The accepted value for the band gap of TbV2BiO8 is around 2.62 eV. What is the band gap of Bi3Sr? It has none, as it is a metal. The band gap of RuBi3 is 0 eV, as it is metallic. BiFeWO6's band gap is around 2.35 eV. Consider Cs3Bi0.8Sb1.2Br9, which has a band gap of 2.45 eV. Another example is BiMn2O5, with a band gap of approximately 1.2 eV. Bi3TiNbO9 has a band gap of 3.1 eV. Bi2Sn2O7's band gap is 2.75 eV. Bi2Ir2O7 is metallic, so its band gap is 0 eV. Bi2Fe4O9 ($E_g$ = 2.1 eV) is a semiconductor.